Pb₉Sb₂₂S₄₂ has a 1.48 eV energy gap.

For RbGaGeS₄, E_g = 3.26 eV.

For TlSbP₂S₆, E_g = 2.34 eV.

Ag₂SO₄ exhibits an energy gap of around 3.86 eV.

E_g(CsEuAsS₃) = 2.0 eV.

Another example is CdAl₂S₄, with an energy gap of around 4.2 eV.

How wide is the energy gap in MnC₂(SN)₂? It's 4.2 eV.

The energy gap in Sc₂S₃ amounts to 2.8 eV.

Zn₃GaInS₆ has a 3.26 eV energy gap.

Another example is BaSnS₂, with an energy gap of around 2.4 eV.